Laboratory data

As measured, Ti5Sb2Rh (I4/mcm) is found to have a unit cell of a = 10.486 Å, c = 5.314 Å, 18.26 Å³ per atom.